Eg(Hg2GeSe4) = 1.17 eV.

For Hg3AsS4Cl, Eg = 2.41 eV.

Take the band gap of Li2HgGeSe4 to be around 2.27 eV.

How wide is the band gap in Hg2Nb2O7? It's about 1.8 eV.

The band gap of Cd0.2595Hg0.7405Te is about 0.16 eV.

KHgAs's band gap is around 0.14 eV.

Hg4Na has no band gap: it is a metal.

HgBi2S4 is known to have a band gap of 1.41 eV.

The band gap of HgTlS2 is about 1.28 eV.

Cd0.2945Hg0.7055Te has a 0.22 eV band gap.